U3Ni3Sn4
Forbidden gap: 0 eV

Tl2Sn(AsSe3)2
Forbidden gap: 1.08 eV